Mn4Ta2O9 has a wider gap (3.5 eV) than (TaSe4)2I (0.26 eV).